Band gap
- FeGa2.634Al0.366: 0.4 eV
- GaHf2: 0 eV
- KGaGeSe4: 2.32 eV
- LiGaSiS4: 4.11 eV